Cs5P5Se12 is a semiconductor whose band gap is around 2.17 eV.

Ni3Se4 has no band gap: it is a metal.

The band gap in SnS1.74Se0.26 amounts to about 1.92 eV.

IrSe2 has a wider band gap (1.0 eV) than Ag8SnSe6 (0.82 eV).

Bi2TeSe2 has a band gap of around 0.25 eV.